- CrSiTe3 (R-3, nanostructure, 10 layers, 10 K): Cr spin moment of a ten-layer CrSiTe3 flake at 10 K in a 3 T out-of-plane field, down from 2.86 muB in the bulk under the same conditions: value (experimental) 2.17 muB/Cr